Cu2EuGeS4
Band gap: 2.32 eV

EuMn2P2
Band gap: 0.68 eV